For trimagnesium dinitride (Mg3N2), $E_g$ = 2.8 eV. Li2SrMn2N2 is a metal, with no band gap. Consider Y4AlSiNO8, which has a band gap of 4.56 eV. The band gap of Ni(CN)2 is around 2.0 eV. Take the band gap of hafnium chloronitride (HfNCl) to be 3.5 eV. C2H8CdI2N4S2 is a wide-gap material. Its band gap is approximately 3.83 eV.